formula, source, unit cell
"TlCrO3 (Pnma, powder, 1.5 K)", measured, "a = 5.4 Å, b = 7.64 Å, c = 5.29 Å"
"CuH10C6N3 (R-3, 195 K)", measured, "a = 19.75 Å, c = 14.19 Å, 13.3 Å³ per atom"
"Zn2MoSeO7 (P21, 293 K)", measured, 13.9 Å³ per atom
"GdRh3B (Pm-3m, powder, cubic perovskite)", measured, a = 4.19 Å